The band gap of tungsten diphosphide is 0 eV, as it is metallic. What is the band gap of P (black)? It is around 0.3 eV.